Some typical values of the band gap are 4.25 eV for dilead molybdate (Pb2MoO5), 0 eV for SiMo3, 0 eV for SmMo6Se8, 2.95 eV for Na2Te3Mo3O16, 0 eV for AlMo3, 1.6 eV for vanadyl molybdate, 2.7 eV for Sr2ZnMoO6, 2.7 eV for Sr2CaMoO6, 3.6 eV for lanthanum(III) molybdate and 1.9 eV for Zn2Mo3O8.